Some typical values of the band gap are 0 eV for NiZr, 0 eV for Zr3Tl, 3.12 eV for Ag2ZrF2(SeO3)2 and 3.65 eV for zirconium titanate (ZrTiO4).